The band gap is 0 eV for titanium (Ti), 0 eV for Ti₃Sb, 0 eV for pentatitanium trisilicide, 0 eV for Ti₇₀Nb₃₀, 1.07 eV for titanium trisulphide (TiS₃), 0 eV for Ti₃Bi, 3.3 eV for Sr0.95Ti0.995Cu0.005O3, 3.6 eV for SrTi(PO₄)₂, 1.8 eV for caesium titanium bromide and 0 eV for Ti₃GaO.